| Crystal | Band gap (eV) |
|---|---|
| GeSbBiTe4 | 0.2 |
| SrZnGeS4 | 3.63 |
| GeO2 (rutile) | 4.68 |
| KLaGeS4 | 3.4 |
| Pb0.88Ge0.12Se | 0.28 |
| K2Cu2GeS4 | 2.3 |
| Dy(FeGe)2 | 0 |
| Zr5Ge3 | 0 |
| Ge12Pt4Th | 0 |
| Mo3Ge | 0 |